Cs4GeP4Se12
Bandgap: 2.0 eV

Cs3Sb0.96Bi1.04Cl9
Bandgap: 2.83 eV

Cs2SnAs2Se9
Bandgap: 1.45 eV

CsPbPSe4
Bandgap: 2.08 eV

Cs3Sb1.86Bi0.14Cl9
Bandgap: 2.88 eV

CsZnGdTe3
Bandgap: 2.12 eV

CsSnIBr2
Bandgap: 1.65 eV

CsPbBr2.4Cl0.6
Bandgap: 2.41 eV

Cs2UCl6
Bandgap: 3.17 eV

CsCu2Br3
Bandgap: 3.89 eV